Table 2. Band-gap energy of some solids
Material	$E_g$ (eV)
KPAuSe3	1.93
Cu1.95Zn1.1Sn0.96Se4	1.01
LaSi10	0
Ba1.9Eu0.1MgSi2O7	6.89